Reported measurements

| compound | ordered moment [μB], experimental |
|---|---|
| Fe1.05Te (P21/m, monoclinic, for Fe) | 2.52 |
| LaMn2Si2 (I4/mmm, powder, for Mn, 4.2 K) | 2.74 |
| Gd2Sn2O7 (Fd-3m, powder, pyrochlore, for Gd, 0.1 K) | 6 |
| Er2Si2O7 (C2/m, at 0.32 K, by neutron diffraction, on a powder, for Er) | 6.61 |
| Sr2La(FeO3)3 (R-3c, for Fe, 2 K) | 3.53 |
| CoNb4Se8 (P63/mmc, 2x2 ordered Co-intercalated 2H-NbSe2, for Co, 5.6 K) | 1.374 |
| Nd3RuO7 (P21/m, give or take 0.16, the largest among the Nd sites, at 1.5 K, by neutron diffraction, on a powder, for Nd) | 2.68 |
| MnP (Pnma, for Mn) | 1.3 |
| Sr2CuO3 (Immm, by neutron diffraction, on a single crystal, for Cu) | 0.06 |
| TmMnO3 (Pnma, powder, orthorhombic perovskite, for Tm, 2 K) | 1.22 |
| Co0.75Mn0.25 (Fm-3m, for Mn) | 0.21 |
| Cu0.983Mg0.017GeO3 (Pmma, for Cu, 1.3 K) | 0.17 |
| Mn2FeMoO6 (R3, powder, for Mn, 10 K) | 4 |
| TbCoO3 (Pnma, powder, orthorhombic perovskite Pbnm, for Tb, 0.25 K) | 8.3 |
| UPt2Si2 (P4/nmm, the component along c, beside a modulation of 0.72 μB, at 2.3 K, by neutron diffraction, on a single crystal, for U) | 1.93 |
| CeAuBi2 (P4/nmm, tetragonal P4/nmm, for Ce, 2.8 K) | 2.3 |
| HoMn6Ge6 (P6/mmm, for Mn, 2 K) | 1.94 |
| FePS3 (C2/m, monoclinic layered, for Fe, 2 K) | 4.52 |
| Fe3Ge (Pm-3m, for Fe) | 2.2 |
| CrSb2 (Pnnm, marcasite, for Cr) | 1.94 |
| Sr2ErRuO6 (P21/c, at 4.2 K, by neutron diffraction, for Ru) | 1.74 |
| Fe4N (Pm-3m, film, cubic antiperovskite, for Fe) | 2.47 |
| NiF2 (P42/mnm, rutile with small orthorhombic distortion below TN, for Ni, 10 K) | 1.96 |
| CaCo(SiO3)2 (C2/c, powder, for Co) | 3.3 |
| GeCo2O4 (Fd-3m, spinel, slightly tetragonal below the Neel temperature, for Co) | 3 |
| LuMn6Ge6 (P6/mmm, powder, for Mn, 2 K) | 2.12 |
| NaFeGe2O6 (C2/c, at 2.5 K, by neutron diffraction, for Fe) | 4.09 |
| DyMg (Pm-3m, powder, for Dy) | 6 |
| NdSbTe (P4/nmm, powder, for Nd, 1.8 K) | 1.7 |
| TbP (Fm-3m, at a low temperature, by neutron diffraction, for Tb) | 6.2 |
| NpFe2 (Fd-3m, polycrystal, for Np) | 0.87 |
| Mn(SbO2)2 (P42/mbc, powder, for Mn) | 4.52 |